Band gap
- PtSc: 0 eV
- SrScCuS₃: 2.24 eV
- Ba₂ScSbO₆: 4.2 eV
- CuScO₂: 3.5 eV
- Rh₄Sc₅Si₁₀: 0 eV
- RbSc(SeO₃)₂: 4.9 eV
- Cu₃ScS₃: 1.86 eV
- ScRh₂: 0 eV
- Cs₂NaScI₆: 3.1 eV
- Sr₃Sc₂Cu₂S₂O₅: 3.14 eV